Reported measurements

C12H36Br2P4Tc (I-42m, 150 K) by measurement -> unit cell a = 9.477 Å, c = 12.123 Å
C10H12N2NiO6S2 (P-1, 296 K) by measurement -> unit cell 10.11 Å³ per atom
Ta2Fe3Ga (P63/mmc) by measurement -> unit cell a = 4.887 Å
K4ThMo4O16 (I41/a, 293 K) by measurement -> unit cell a = 11.586 Å, c = 13.069 Å, 17.54 Å³ per atom
Ca3Mn2O7 (Cmc21, ceramic, Ruddlesden-Popper n=2, polar orthorhombic A2_1am, A2_1am setting, 207 K) by measurement -> unit cell a = 5.242 Å, b = 5.24 Å, c = 19.354 Å
Pt0.394Ru0.606 (Fm-3m) by measurement -> unit cell a = 3.849 Å
U2N3 (P-3m1) by measurement -> unit cell a = 3.696 Å, c = 5.84 Å, 13.82 Å³ per atom
FePS1.4Se1.6 (R-3) by measurement -> unit cell c = 19.593 Å
C11H6S2 (P-1, 93 K) by measurement -> unit cell 10.92 Å³ per atom
CoSO4 (Cmcm, powder, 298 K) by measurement -> unit cell b = 7.871 Å
LiCdBO3 (P-6) by measurement -> unit cell a = 8.324 Å, c = 3.264 Å, 10.88 Å³ per atom
Sb2Cl3F11 (P21/c, 130 K) by measurement -> unit cell 17.86 Å³ per atom
TlV2I3O13 (Ima2, 293 K) by measurement -> unit cell a = 14.114 Å, b = 10.212 Å, c = 8.032 Å, 15.23 Å³ per atom
TiCl3 (C2/c) by measurement -> unit cell 23.45 Å³ per atom
CuRh1.3Pt0.7Se4 (Fd-3m) by measurement -> unit cell a = 10.33 Å
RbCuC2 (P4/mmm, powder) by measurement -> unit cell a = 4.465 Å
TiB2 (P6/mmm, powder, 300 K) by measurement -> unit cell a = 3.029 Å, c = 3.229 Å
CCl3 (Pnma, 100 K) by measurement -> unit cell a = 11.225 Å, b = 10.009 Å, c = 6.337 Å, 22.25 Å³ per atom
Ti0.92Nb0.08O0.0021 (Cmcm) by measurement -> unit cell a = 2.964 Å, b = 5.068 Å, c = 4.687 Å
Be22Re (Fd-3m, powder, cubic ZrZn22 type, 300 K) by measurement -> unit cell a = 11.568 Å
ZnWO4 (P2/c, 293 K) by measurement -> unit cell a = 4.699 Å, b = 5.729 Å, c = 4.937 Å
Ce2Pd2Pb (P4/mbm) by measurement -> unit cell a = 7.911 Å, c = 3.867 Å, 24.20 Å³ per atom
C14H26CoO6 (P-1, 298 K) by measurement -> unit cell 8.88 Å³ per atom
Zn3As2O6 (Pbam) by measurement -> unit cell a = 6.092 Å, b = 14.407 Å, c = 7.811 Å, 15.58 Å³ per atom
BaYb6Si7O24 (P21/m) by measurement -> unit cell 12.92 Å³ per atom
NaFe2O3 (P-3m1) by measurement -> unit cell a = 3.047 Å, c = 7.778 Å, 10.42 Å³ per atom
CaGe0.25Si0.75O3 (P-1) by measurement -> unit cell c = 7.97 Å
Rb2CuCl4 (Cmce) by measurement -> unit cell a = 15.534 Å, b = 7.197 Å, c = 7.187 Å, 28.70 Å³ per atom
BaNiS2 (P4/nmm) by measurement -> unit cell a = 4.43 Å, c = 8.893 Å, 21.82 Å³ per atom
Ca4GaNbO8 (P21/c, powder, B-site ordered oxygen-deficient perovskite, Ca4-type) by measurement -> unit cell a = 11.18 Å, b = 5.59 Å, c = 14.07 Å
H4CSN2O2 (P-1, 295 K) by measurement -> unit cell 10.07 Å³ per atom
BaLi2.14Cd10.86 (Fm-3c, cubic NaZn13 type, 200 K) by measurement -> unit cell a = 13.555 Å